{"formula": "SiO2 (P3121): Luminescence peak energy of the exciton self-trapped at a Ge impurity in alpha-quartz, down from 2.6-2.7 eV for the self-trapped exciton of the pure crystal (a strongly relaxed emission, not a band edge)", "source": "measured", "value [eV]": 2.3}
{"formula": "Bi2O3 (P21/c, powder): Optical band gap of tetragonal beta-Bi2O3 (P-421c), fused-aggregate powder; lower than the 2.78 eV of monoclinic alpha-Bi2O3 (P21/c) of the same morphology (both from indirect Tauc fits)", "source": "measured", "value [eV]": 2.27}